composition & method & unit cell \\
\hline
CeB6 (Pm-3m, 338 K) & experiment & a = 4.143 Å, 10.16 Å³ per atom \\
SrRuO3 (Pnma, powder) & experiment & a = 5.532 Å, b = 7.849 Å, c = 5.572 Å \\
EuCo2Ge2 (I4/mmm, powder, ThCr2Si2-type tetragonal, 300 K) & experiment & a = 4.04 Å, c = 10.47 Å \\
CsYbS2 (R-3m) & experiment & a = 4.022 Å, c = 23.914 Å \\
La10Ga5Br4 (I4/mcm) & experiment & a = 8.201 Å, c = 32.516 Å, 28.77 Å³ per atom \\
C7H4Se (Pbca, 293 K) & experiment & a = 6.542 Å, b = 9.1 Å, c = 19.268 Å, 11.95 Å³ per atom \\
C6I6 (P21/c) & experiment & a = 8.87 Å, b = 4.29 Å \\
Ce0.77La0.23O1.885 (Fm-3m) & experiment & a = 5.466 Å \\
CuSnRh2 (Fm-3m) & experiment & a = 6.146 Å, 14.51 Å³ per atom \\
FePb2(CN)6 (P-3, powder) & experiment & a = 7.135 Å, c = 5.453 Å \\
Zr2AgPdF11 (C2/m) & experiment & a = 9.351 Å, b = 6.991 Å, c = 7.801 Å \\
UCuSb2 (P4/nmm) & experiment & c = 9.64 Å \\
Sr2TbRuO6 (P21/c) & experiment & 13.80 Å³ per atom \\
TiClO (Pmmn) & experiment & a = 3.361 Å, b = 3.786 Å, c = 8.045 Å, 17.06 Å³ per atom \\
Ba3Er4O9 (R3) & experiment & a = 6.086 Å, c = 25.077 Å, 16.76 Å³ per atom \\
K2ReH9 (P-62m) & experiment & a = 9.607 Å, c = 5.508 Å, 12.23 Å³ per atom \\